Measured properties

compound, source, unit cell
V0.6Ti0.1Cr0.1Nb0.1Ta0.1Se2 (P-3m1), measured, "a = 3.46 Å, c = 6.04 Å"
"Cu3Sb0.96Ge0.04Se4 (I-42m, 98.2% dense)", measured, "a = 5.65 Å, c = 11.25 Å"